Sn2SbSe2I3 is a semiconductor whose forbidden gap is approximately 1.22 eV.

BiOBr0.625I0.375 (Eg = 1.84 eV) is a semiconductor.

Tl6SI4 has a forbidden gap of approximately 2.04 eV.

Eg(Ce3I(SiS4)2) = 2.92 eV.